| Material | Band gap (eV) |
|---|---|
| Li0.8Zn0.2Ge1.8Ga0.2N3 | 3.54 |
| Ba3S(GeOS3) | 3.63 |
| manganese aluminum germanide (MnAlGe) | 0 |
| Mg2Ge0.6Si0.4 | 0.75 |
| Ge5La | 0 |
| Cs2MgGe3Se8 | 2.04 |